| composition | value [muB per transition-metal atom], measured |
|---|---|
| Mn2AlB2 (Cmmm, powder, 2 K): Net saturation moment at 2 K, averaged over Mn and Fe atoms, with 77.2% of the Mn replaced by Fe | 0.9 |
| Mn2AlB2 (Cmmm, powder, 2 K): Net saturation moment at 2 K, averaged over Mn and Fe atoms, with 50% of the Mn replaced by Fe | 0.454 |